Experimental results

According to lab measurements, UGeSe (I4/mmm, powder) has a unit cell of a = 3.93 Å, c = 16.97 Å.
According to lab measurements, Li2MnBr4 (Cmmm, powder) has a unit cell of a = 7.78 Å, b = 11.07 Å, c = 3.88 Å.
In the laboratory, C7NClF4 (Pca21, 180 K) shows a unit cell of a = 11.79 Å, b = 6.23 Å, c = 10.03 Å, 14.2 Å³ per atom.
According to lab measurements, Sr2YbRuO6 (P21/c, powder, monoclinic ordered double perovskite, P112_1/n setting, 2 K) has a unit cell of b = 8.1 Å, c = 5.74 Å.
In the laboratory, C9H13ClN (P-1, 150 K) shows a unit cell of 9.5 Å³ per atom.
According to lab measurements, C8H9NO5S (P-1, 296 K) has a unit cell of 10.2 Å³ per atom.
According to lab measurements, NdTe3 (Ama2) has a unit cell of a = 4.36 Å, b = 25.85 Å, c = 4.35 Å, 30.6 Å³ per atom.
In the laboratory, KBiO2 (C2/c) shows a unit cell of a = 7.83 Å, b = 7.91 Å, c = 5.97 Å.